| Compound | E_g (eV) |
|---|---|
| Gd₂TiZnO₆ | 3.8 |
| K0.5Bi0.5TiO3 | 3.01 |
| TiAl | 0 |
| Sr0.95Ti0.995Cu0.005O3 | 3.3 |
| La₅Ti₂CuS₅O₇ | 1.9 |
| PRuTi | 0 |
| Ti₃Ir | 0 |
| SrLa₄Ti₄O₁₅ | 3.82 |
| CeTi₂O₆ | 2.7 |
| Ti0.95Sb0.05O2 | 3.1 |